| compound | value [at.% Fe], experimental |
|---|---|
| Cr (Im-3m, polycrystal): Fe content at which the ordered antiferromagnetic moment of bcc Cr-Fe at 4.2 K falls to zero | 16 |
| NbAl3 (I4/mmm, polycrystal, 1723 K): Solubility of Fe in NbAl3 at 1723 K: Fe content of the NbAl3 phase (24.8 at.% Nb, 74.7 at.% Al) in three-phase equilibrium with Nb2Al and the C14 Laves phase Nb(Fe,Al)2 | 0.5 |